Table 6. Band-gap energy of some solids
Material	E_g (eV)
RbH	4.91
RbSn2Br5	3.08
RbHg	0
Rb2TeI6	1.43
RbCuTeS3	1.95
RbCl	8.29
Rb4GeP4Se12	2.0
Rb2CuCl2Br2	1.88
RbCaF3	10.9
Rb2Ag2GeSe4	1.83